When LiF (Fm-3m, at 587.56 nm, 293 K) is measured, the refractive index is 1.4. Researchers measured KBr (Fm-3m, powder, at 589 nm) and found that its refractive index is 1.6. Researchers measured PbTiO3 (P4mm, film, at 800 nm) and found that its refractive index is 2.6. When TlInS2 (C2/c, at 700 nm, in the basal plane, 300 K) is measured, the refractive index is 2.7. When BaZrSi3O9 (P-6c2, at 589 nm, in the basal plane) is measured, the refractive index is 1.7. Researchers measured Al0.452Ga0.548As (F-43m, at 825 nm, 293 K) and found that its refractive index is 3.3. When NH4H2PO4 (I-42d, at 546 nm, in the basal plane, 293 K) is measured, the refractive index is 1.5.